Experiment gives Zn0.9Co0.1O (P63mc, doped, wurtzite, UV-vis diffuse reflectance) a band gap of 2.96 eV.